Reported measurements

When BaLiZr2F11 (I4/m, 293 K) is measured, the unit cell is a = 8.184 Å, c = 11.277 Å, 12.59 Å³ per atom.

When TbH6C6SNO8 (P21/c, 293 K) is measured, the unit cell is 10.44 Å³ per atom.